Table 8. Band-gap energy of some solids
Material	$E_g$ (eV)
NaSb3F10	5.0
Na3Sn2ClF6	3.88
Na3BiO4	2.61
sodium iridate	0.42